| Crystal | Band gap (eV) |
|---|---|
| HoCrO3 | 3.29 |
| Tl2TeI6 | 1.47 |